Some typical values of the band-gap energy are 0.4 eV for IrAsSb, 4.2 eV for Sr2InSbO6, 0 eV for ScAu, 0 eV for scandium monosulfide, 6.0 eV for scandium oxide (Sc2O3) and 1.86 eV for Cu3ScS3.